UNi2Ga
Band gap: 0 eV

UAsSe
Band gap: 0 eV

FeGeU
Band gap: 0 eV

U3Ni3Sn4
Band gap: 0 eV

UCo2
Band gap: 0 eV

U2SnRh2
Band gap: 0 eV

UCo2Zn20
Band gap: 0 eV

UIn3
Band gap: 0 eV

UIrGe
Band gap: 0 eV

UAu2Si2
Band gap: 0 eV